It takes around 2.78 eV to lift an electron across the band gap of Cd2BiVO6. CdYb2S4 exhibits a band gap of about 2.5 eV. For CdO, $E_g$ = 0.84 eV. It takes 2.51 eV to lift an electron across the band gap of K6CdTe4. Another example is Cd2P3I, with a band gap of 1.74 eV. Hg0.8Cd0.2Te exhibits a band gap of 0.17 eV.